Al23O27N5
Band-gap energy: 6.2 eV

lithium aluminum diselenide
Band-gap energy: 3.6 eV

AlNb2
Band-gap energy: 0 eV

CuAlBr3Cl
Band-gap energy: 4.39 eV

PrV2Al20
Band-gap energy: 0 eV

Al0.2Ga0.8Sb
Band-gap energy: 0.94 eV